| Crystal | Bandgap (eV) |
|---|---|
| SnS1.88Se0.12 | 2.01 |
| K₂CdSnS₄ | 2.2 |
| SrHgSnS₄ | 2.72 |
| SnS1.6Se0.4 | 1.9 |